Band gap
- CdGa2O4: 3.5 eV
- Ag2CdGeS4: 2.32 eV